Table 3. Band gap of some solids
Material	Eg (eV)
CeErS3	1.3
CeRh2Si2	0
CeIrIn5	0
CeMg2	0